composition, source, value [nm]
"Fe3Ge (Fm-3m, powder): Room-temperature bcc-subcell parameter (half the cubic D03 cell edge) of ordered Fe3Ge with no Si; it falls linearly as Si replaces Ge, to 0.2826 nm at full replacement (Fe3Si)", measured, 0.2882
"LaH2 (Fm-3m, film, (111) face): Out-of-plane (111) lattice spacing of capped epitaxial lanthanum dihydride films on CaF2, which stays almost constant at about this bulk-like value as the thickness falls from 123 to 55 nm (the spacing itself, not a change; it is markedly larger at 42 nm)", measured, 0.326
"CrSb (P63/mmc, film): Greatest thickness (3 monolayers) to which CrSb could be grown directly on GaAs in the metastable zinc-blende structure instead of the NiAs type", measured, 1
"NaF (Fm-3m, 295 K): Peak wavelength of the ultraviolet absorption band inside the gap of mercury-doped NaF assigned to neutral Hg0 atoms, at room temperature", measured, 259
"FeB (Pnma, powder, Cmcm setting): Lattice constant b (long axis, Cmcm setting) of CrB-type alpha-FeB, the polymorph obtained by milling in place of Pnma beta-FeB", measured, 0.7564
"Si (Fd-3m, film): Average nearest-neighbour Si-Ga bond length around substitutional Ga in heavily doped silicon (+/-0.004 nm), equal within error to the host Si-Si bond of 0.235 nm", measured, 0.237
"TaGaO4 (P2/c, powder): Wavelength of the Cr3+ 4T2 to 4A2 emission peak, a d-d transition below the host gap, in GaTaO4 with 0.6% of the Ga replaced by Cr (Cr assigned to the Ga site, not the Ta site), at room temperature", measured, 840
"P2W (C2/m, Cmc21 setting): Lattice constant c of the orthorhombic Cmc21 polymorph (beta-WP2), the alternative to monoclinic C2/m alpha-WP2; absolute value in the standard Cmc21 setting, not a difference", measured, 0.498
"Ba3Y4O9 (R3, powder): Peak wavelength of the O2- to Eu3+ charge-transfer band (valence-band electron into the empty Eu 4f level) in the room-temperature excitation spectrum of Ba3Y4O9 with Eu on 6% of the Y sites", measured, 264
"Cu3SbS4 (I-42m, polycrystal): Lattice constant a with In on the Sb site, Cu3Sb1-yInyS4 with y = 0.02 to 0.08: highest value of the range 0.5377-0.5380 nm over those samples, slightly down from 0.5384 nm in undoped Cu3SbS4", measured, 0.538
"CaF2 (Fm-3m): Peak wavelength of the optical absorption band that the F centre (a fluorine vacancy holding one electron) adds inside the band gap; a transition of the defect, not the host gap", measured, 375
"LaAlO3 (R-3c, powder): Peak wavelength of the O2- to Eu3+ charge-transfer band (valence band to the empty Eu 4f level inside the gap, not the host band gap) in LaAlO3 with 5% of La replaced by Eu, from the photoluminescence excitation spectrum", measured, 328
"FeB (Pnma, powder, (Cmcm setting): Lattice constant c (Cmcm setting) of CrB-type alpha-FeB, the polymorph obtained by milling in place of Pnma beta-FeB", measured, 0.2953
"Ba2SnO4 (I4/mmm, 295 K): Peak wavelength of the broad blue photoluminescence band of Ba2SnO4 with Ti replacing 0.5 to 15% of the Sn (Ba2Sn1-xTixO4, x = 0.005-0.15), under UV excitation at room temperature; an emission ascribed to isolated TiO6 centres, not the host's band gap", measured, 425
"NbRu (P4/mmm, 873 K): Shortest lattice parameter (a) of the low-temperature beta'' phase of NbRu at 600 °C, indexed as orthorhombic and reduced to a CsCl-like cell of one formula unit", measured, 0.3014
"W2C (P-31m): Measured lattice constant c of the orthorhombic Pbcn (zeta-Fe2N type) form of W2C; it corresponds to a of the P-31m form, given as 0.519 nm in the same table", measured, 0.5193